With a bandgap of 2.05 eV, ScCuS2 is a semiconductor. For TaS3, the bandgap is around 0.14 eV. How wide is the bandgap in Na0.75Cu0.25In5S8? It's approximately 1.85 eV. With a bandgap of around 2.16 eV, Zn0.1Cd0.9Te0.1S0.9 is a semiconductor. E_g(SnS0.34Se1.66) = 1.41 eV. The conduction band of Hg3AsS4Cl lies 2.41 eV above its valence band. Dy4GaSbS9 has a 2.58 eV bandgap. Ni3Bi2S2 has no bandgap: it is a metal. TlS and Sm2Mn3Sb4S12 have bandgaps of 0.9 and 1.5 eV, respectively.